Table 3. Band gap of some solids
Material	E_g (eV)
InRh2U2	0
URhGe	0